For PtS, the band gap is about 0.64 eV.

What is the band gap of PtNb? It has none, as it is a metal.

What is the band gap of MgPtSi? It has none, as it is a metal.

Nb2Pt has no band gap: it is a metal.

The band gap in Pr2TeO2 amounts to approximately 2.6 eV.

For PrSi, the band gap is zero.

Pr is metallic, so its band gap is 0 eV.

PrOs4Sb12 is a metallic conductor, and has no band gap.

What is the band gap of Pr5Si3? It has none, as it is a metal.

What is the band gap of PrRu4As12? It has none, as it is a metal.